What is the band gap of CaCd2P2? It is around 1.58 eV.

Ca5C60 has a band gap of 0 eV. It is a metal.

Ca2SnS4 is known to have a band gap of 2.32 eV.

What is the band gap of Ca2CuO3? It is 1.7 eV.